Erbium is metallic, so its band gap is 0 eV. For Lu0.5Er0.5VO4, E_g = 3.68 eV.